E_g(Cd2Ta2O7) = 3.35 eV. What is the forbidden gap of TaGe2? It has none, as it is a metal. Ta3Ir is a metal (E_g = 0 eV). TaSb2 has a forbidden gap of 0 eV. It is a metal.